The conduction band of K2FeGe3Se8 lies around 1.95 eV above its valence band.

BaHgGeSe4 exhibits a bandgap of about 2.49 eV.

HfS1.36Se0.64 has a wider bandgap (1.66 eV) than Y4Ti(SeO)4 (0.32 eV).

How wide is the bandgap in TlGaSe2? It's 1.93 eV.

The bandgap of SnS0.1Se0.9 is 0.86 eV.